| Compound | Eg (eV) |
|---|---|
| Cu3N | 1.75 |
| CuSSe | 0 |
| KCu3S2 | 1.46 |
| Cu3ScS3 | 1.86 |